Germanium disulphide (GeS2) is a wide-gap material. Its band gap is about 3.4 eV.

BaHf0.331Zr0.669S3 has a 1.88 eV band gap.

Dirhodium trisulfide (Rh2S3) is known to have a band gap of 0.8 eV.

Lithium hexathiohypodiphosphate (E_g = 3.74 eV) is a wide-gap material.

For CsHfCuS3, E_g = 1.7 eV.

SnS0.34Se1.66 is characterized by a band gap of around 1.41 eV.